Another example is zinc selenogallate (ZnGa₂Se₄), with a band gap of 2.2 eV.

It takes 1.02 eV to lift an electron across the band gap of hafnium triselenide.

GeS0.15Se0.85 has a 1.21 eV band gap.

ZnCdSe₂ has a wider band gap (2.1 eV) than Ba3Sn0.87Bi2.13Se8 (0.79 eV).

Rb₂MnP₂Se₆ is known to have a band gap of 2.41 eV.